{"formula": "SnSe (Fm-3m, surface, (111) face, rock-salt): change of d12 relative to bulk layer spacing, Sn-terminated, best fit to LEED I-V", "source": "measured", "value [%]": -6.2}
{"formula": "SiB3 (Imma, 100 K): Share of the Si1 site (the Si atoms on the short diagonal of the Si4 rhombi) occupied by Ge in β-Si0.806Ge0.194B3, where Ge replaces Si rather than B", "source": "measured", "value [%]": 15.44}
{"formula": "CrPS4 (C2/m, powder, 37 K): Approximate relative size of the anomaly (an upturn) in the Cr-Cr distance d1 (the J1 bond of the chains along b) at the 37 K transition between A-type antiferromagnet and paramagnet; given as a magnitude, opposite in sense to that of the chain's other Cr-Cr distance", "source": "measured", "value [%]": 0.15}
{"formula": "TlI (Cmcm, polycrystal): Relative change in the static dielectric constant of TlI on going from the orthorhombic (Cmcm) phase to the cubic CsCl-type phase, at the transition; positive means higher in the CsCl type", "source": "measured", "value [%]": 35}